Some typical values of the band-gap energy are 3.71 eV for LiLaSiS₄, 3.02 eV for LiLa₃GeS₇, 3.0 eV for Cu0.11Li0.89GaO2, 2.18 eV for Li₃GaP₂, 3.15 eV for Li₂CdGeS₄, 3.54 eV for LiBa₂GaS₄, 3.88 eV for Li₆PS₅Cl, 6.1 eV for LiI, 2.59 eV for Li₄CdSn₂S₇ and 0.88 eV for Li₃CuO₃.